For Pb2Pd, the band gap is zero. For Ca3Pd4Bi8, the band gap is zero.